The valence and conduction bands of TlPb2Br3I2 are separated by approximately 2.53 eV.

The accepted value for the bandgap of Mg3Pb3TeP2O14 is around 4.96 eV.

Potassium lead chloride (KPb2Cl5) has a bandgap of approximately 4.79 eV.

Another example is CsPbPSe4, with a bandgap of 2.08 eV.

The valence and conduction bands of CsPbBrCl2 are separated by 2.88 eV.

How wide is the bandgap in PbTe0.6Se0.35S0.05? It's 0.31 eV.

Take the bandgap of lead carbonate (PbCO3) to be approximately 4.4 eV.

For Cs4PbI6, the bandgap is about 3.38 eV.

BaPb3 is a metallic conductor, and has no bandgap.

E_g(Pb7S2Br10) = 2.0 eV.